Bandgap
- Pb0.8Sn0.2Te: 0.2 eV
- ZnGa₂Te₄: 1.35 eV
- Ni₃TeO₆: 2.6 eV
- Bi1.1Sb0.9Te2S: 0.36 eV
- Cd₅Te₄Se: 1.43 eV
- CuIn₅Te₈: 0.94 eV
- Te: 0.33 eV
- Ag₂Te: 0.06 eV
- Li₂TiTeO₆: 3.67 eV
- Rh₂Te: 0 eV